For MgAl2S4, the forbidden gap is 4.14 eV. AlLa is a metal, with no forbidden gap. CePd2Al3 is a metallic conductor, and has no forbidden gap. Al2Cu is a metallic conductor, and has no forbidden gap. AlF3 has a 11.0 eV forbidden gap. What is the forbidden gap of Ba8Al2IrO14? It is 0.7 eV. Al2Te3 (E_g = 2.5 eV) is a semiconductor. The forbidden gap of Al(FeB)2 is 0 eV, as it is metallic. Consider Al0.8Ga0.2Sb, which has a forbidden gap of about 1.49 eV. MnAlGe is a metal (E_g = 0 eV).